Table 4. Energy gap of some solids
Material	$E_g$ (eV)
Cu₉Al₄	0
CuTeCl	1.4
Cu1.1Al0.9Se1.9	2.61
Cu2CdGeS2.4Se1.6	1.75
CuSeO₃	3.9
CuCrSnSe₄	0.5